Consider Na2MoO4, which has a band gap of around 4.57 eV. NaSbS2 is characterized by a band gap of 1.73 eV.